Band gap
- ZnAs₂: 0.92 eV
- IrAsSb: 0.4 eV
- BaCr₂As₂: 0 eV
- GaP0.5As0.5: 2.03 eV